CaRh₂ is a metallic conductor, and has no bandgap.

Consider LaRhO₃, which has a bandgap of 1.6 eV.

CuRh₂S₄ is metallic, so its bandgap is 0 eV.

PrB₂Rh₂C is metallic, so its bandgap is 0 eV.

The bandgap of RhBe₂ is 0 eV, as it is metallic.

The conduction band of RhAsSb lies about 0.4 eV above its valence band.